barium titanium oxide (BaTiO₃)
Energy gap: 3.22 eV

LiCu₃TiSe₄
Energy gap: 1.86 eV

titanium (Ti)
Energy gap: 0 eV

Ba₂ZrTiO₆
Energy gap: 3.3 eV

lanthanum titanium trioxide (LaTiO₃)
Energy gap: 0.2 eV

Ti0.9532V0.0468O2
Energy gap: 3.12 eV